formula & method & Sommerfeld coefficient [mJ/(mol K²)] \\
\hline
CeIn3 (Pm-3m, in the antiferromagnetic state, from the heat capacity) & experiment & 136 \\
NiTe2 (P-3m1, from the low-temperature heat capacity, on a single crystal) & experiment & 4.59 \\
UGe2 (Cmmm, roughly, at a low temperature, by adiabatic heat-pulse calorimetry, on a single crystal) & experiment & 30 \\
Sn (I41/amd, from the heat capacity) & experiment & 1.78 \\
UAsS (P4/nmm, at a low temperature, from the heat capacity, on a single crystal) & experiment & 22 \\
SrCu2Sb2 (P4/nmm, below 3.5 K, by relaxation calorimetry, on a single crystal) & experiment & 3.9 \\
NbB (Cmcm, roughly) & experiment & 1.39 \\
Li2Pt3B (P4332, from the specific heat) & experiment & 7 \\
UIrSi3 (I4mm, below 4 K, from the specific heat, on a single crystal) & experiment & 31 \\
UCoGe (Pnma, from the heat capacity, on a polycrystal) & experiment & 57 \\
Ce2Rh3Si5 (Ibam, below about 12 K, from the heat capacity, on a polycrystal) & experiment & 47 \\
LaFe4Sb12 (Im-3, at low temperatures, by thermal-relaxation calorimetry, on a polycrystal) & experiment & 122 \\